Experiments find that LiAlMo2O8 (P-1) has a unit cell of 12.8 Å³ per atom.
Experiments find that Eu2SiS4 (P21/m) has a unit cell of a = 6.52 Å, b = 6.6 Å, c = 8.22 Å.